How wide is the bandgap in CH6BF4N3? It's about 6.42 eV. C (diamond) possesses a bandgap of 5.47 eV. What is the bandgap of lead(II) carbonate (PbCO3)? It is around 4.4 eV. Nb4AlC3 is a metal (Eg = 0 eV).